Reported measurements

Researchers measured BiTeBr (P3m1, 300 K) and found that its highest zone-centre phonon is 152 cm⁻¹.
When YCBr (C2/m) is measured, the highest zone-centre phonon is 1590 cm⁻¹.
When C2H3N (P21/c, 81 K) is measured, the highest zone-centre phonon is 3000 cm⁻¹.
Researchers measured Zn(GaO2)2 (Fd-3m) and found that its highest zone-centre phonon is 714 cm⁻¹.
When Cs2WCl6 (Fm-3m, powder) is measured, the highest zone-centre phonon is 345 cm⁻¹.
When BaFe2As2 (I4/mmm, ThCr2Si2-type) is measured, the highest zone-centre phonon is 260 cm⁻¹.
Researchers measured Ba2MnWO6 (Fm-3m, powder) and found that its highest zone-centre phonon is 810 cm⁻¹.
Researchers measured KI (Fm-3m, film) and found that its highest zone-centre phonon is 101 cm⁻¹.
Researchers measured Mg2Si (Fm-3m, at 300 K) and found that its highest zone-centre phonon is 267 cm⁻¹.
When CuCSN (R3m, 3-layer polytype, powder) is measured, the highest zone-centre phonon is 2170 cm⁻¹.